Some typical values of the band gap are 0 eV for YPd3 and 0 eV for YCo2.